Some typical values of the energy gap are 0.9 eV for TlS, 3.2 eV for TlCl, 2.05 eV for Tl2Hg3S4 and 0.9 eV for CuTlTe2.